In the laboratory, ThCo (Cmcm) shows a unit cell of a = 3.74 Å, b = 10.88 Å, c = 4.16 Å, 21.16 Å³ per atom.

In the laboratory, In2Pt (Fm-3m) shows a unit cell of a = 6.353 Å, 21.37 Å³ per atom.

In the laboratory, Mn3Cu0.5Zn0.5N0.95 (Pm-3m, 295 K) shows a unit cell of a = 3.901 Å.

In the laboratory, Cs3Er2Br9 (R-3c) shows a unit cell of a = 13.44 Å, c = 19.07 Å, 35.51 Å³ per atom.